Measured properties

composition & method & value [A] \\
\hline
GaS (P63/mmc): (004) plane spacing, a quarter of the c axis, with all the S of GaS replaced by Se (GaSe); up from 3.87 A in undoped GaS & experiment & 3.98 \\
NiO (R-3m, film): Cubic rock-salt lattice constant of a NiO film with 9% Fe in place of Ni, unchanged from 4.172 A undoped & experiment & 4.172 \\
Ni2Mo3N (P4132, powder, 295 K): Mo-(C,N) bond length in Ni2Mo3C0.52N0.48, where C replaces 52% of the N of Ni2Mo3N; an absolute length (not a change), averaged over the C and N atoms that share the octahedral site & experiment & 2.079 \\
TaC (Fm-3m, (001) face): Displacement of the second-layer Ta atoms of TaC(001) from their bulk positions along the surface normal (positive is outward, toward the vacuum) & experiment & 0 \\